Table 2. Band-gap energy of some solids
Material	$E_g$ (eV)
KP15	1.8
GaP	2.26
MoP	0
CoPS	0.4
RuPAs	0.8
OsP4	0.4